| Material | Band gap (eV) |
|---|---|
| BaIn2Se4 | 2.62 |
| BaPrCuS3 | 2.1 |